The band gap is 4.31 eV for Sn3PO4F3, 0.5 eV for K2V3O8, 3.48 eV for Cd(SbO3)2, 2.06 eV for NdFeO3, 3.67 eV for Li2TiTeO6 and 3.9 eV for LiMgP0.83V0.17O4.